| Crystal | Eg (eV) |
|---|---|
| Cs2MgSn3Se8 | 1.92 |
| Cs2CdGe3S8 | 3.38 |
| Cs3Bi0.4Sb1.6Br9 | 2.47 |
| Cs3BAs2 | 1.8 |